For Th3As4, the band gap is 0.43 eV.

FeAs is a metal (Eg = 0 eV).

Yb2Ni12As7 is a metal, with no band gap.

AsP is characterized by a band gap of 0.23 eV.